Measured properties

compound & method & value [1e9 dyn/cm2] \\
\hline
RbBr (Fm-3m): Pressure at which RbBr changes from rocksalt to the CsCl-type structure, the CsCl type being stable above it (1e9 dyn/cm2 is 1 kbar) & experiment & 4.51 \\